Laboratory data

compound & method & unit cell \\
\hline
Ti9Se2 (Pbam) & experiment & a = 6.917 Å, b = 15.505 Å \\
MnB3H7C4BrO4 (Pnma) & experiment & a = 15.426 Å, b = 7.658 Å, c = 9.084 Å, 13.41 Å³ per atom \\
Dy2Ni2Ga (Immm, polycrystal) & experiment & b = 5.35 Å \\
C16H22N2O4S (P1, 173 K) & experiment & 9.77 Å³ per atom \\